Cs2AgBiBr6 (Fm-3m, powder): Highest iodide fraction x reached in cubic Cs2AgBi(IxBr1-x)6 by ball milling and annealing at 150 °C; a minor Cs3Bi2(Br,I)9 phase is present at this x and dominates above it | experimental | value 0.11 fraction of halide sites